It takes 1.57 eV to lift an electron across the band gap of Ag₂BaGeSe₄.

For K₂Ag₂Sn₂S₆, E_g = 2.43 eV.

Ce(AgGe)₂ has no band gap: it is a metal.

AgIO₃ is a wide-gap material. Its band gap is about 3.4 eV.

Ag₃Sb is metallic, so its band gap is 0 eV.

AgAs₂La has no band gap: it is a metal.